For PrO₂, E_g = 2.0 eV.

The forbidden gap of PrNi₅ is 0 eV, as it is metallic.

The accepted value for the forbidden gap of PrMnO₃ is about 1.0 eV.

The valence and conduction bands of Pr₂TeO₆ are separated by 3.7 eV.

The forbidden gap of PrB₂Rh₂C is 0 eV, as it is metallic.

Pr₂Rh₃Ge₅ is a metal, with no forbidden gap.